Forbidden gap
- EuAuAs: 0 eV
- Eu₃In₂P₄: 0.5 eV